Band gap
- Ti5S: 0 eV
- RbTiPO5: 3.35 eV
- K0.5Bi0.5TiO3: 3.01 eV
- Ti70Nb30: 0 eV
- titanium(III) oxybromide: 1.65 eV
- Sr0.93La0.07TiO3: 3.15 eV
- sodium hexatitanate: 3.5 eV
- barium tetratitanate (BaTi4O9): 3.7 eV
- barium metatitanate: 3.22 eV
- Ca2.5Sr0.5Ti2O7: 3.9 eV